The accepted value for the band gap of rubidium tetrachloroaurate(III) (RbAuCl₄) is around 2.37 eV.

EuAu₅ is metallic, so its band gap is 0 eV.

Eg(BaAu₂S₂) = 2.49 eV.

LaAl₃Au has no band gap: it is a metal.

What is the band gap of AuZn₃? It has none, as it is a metal.

Cs₂Au₂Br₆ is a semiconductor whose band gap is 1.6 eV.